Measured properties

- Mo (Im-3m): Pressure dependence of the thermal expansion of bcc Mo, reported as (dK_T/dT)_P, which equals K_T^2 times the pressure slope of the volume expansion coefficient (K_T = 266 GPa); negative means that the expansion coefficient falls under pressure. Fitted to measured cell volumes up to 10 GPa and 1475 K, uncertainty 0.9e-2 GPa/K: value (experimental) -3.4 1e-2 GPa/K
- Ta (Im-3m, powder): Temperature derivative of the isothermal bulk modulus, dB/dT, of bcc Ta (uncertainty 0.3e-2 GPa/K), from a fit to volumes measured up to 52 GPa and 3800 K. It equals B squared times the pressure derivative of the volume thermal expansion coefficient (B = 190 GPa), so the negative sign means that pressure lowers the thermal expansion: value (experimental) -1.8 1e-2 GPa/K